RbPbPSe₄ and Rb₂Ba(MoO₄)₂ have band gaps of 2.07 and 4.4 eV, respectively.